Gadolinium disilicide is a metallic conductor, and has no bandgap.

PbGd2Te4's bandgap is about 0.46 eV.

For gadolinium orthoniobate, $E_g$ = 4.93 eV.

The valence and conduction bands of Gd2TiZnO6 are separated by approximately 3.8 eV.

Consider GdBi2ClO4, which has a bandgap of 2.34 eV.

KGd(WO4)2 is characterized by a bandgap of about 4.3 eV.